[experimental] BN (P63/mmc, for the 1s line, counted from the valence band's top, by x-ray photoemission, on a film, for B): core-level binding energy = 188.27 eV
[experimental] CeRu2Si2 (I4/mmm, for the 3d5/2 line, counted from the Fermi level, at 20 K, by hard x-ray photoemission, on a single crystal, for Ru): core-level binding energy = 279.4 eV
[experimental] MnP (Pnma, for the 2p3/2 line, counted from the Fermi level, by x-ray photoemission, on a polycrystal, for P): core-level binding energy = 129.2 eV
[experimental] AlN (P63mc, for the 1s line, counted from the valence band's top, at room temperature, by x-ray photoemission, on a film, for N): core-level binding energy = 393.87 eV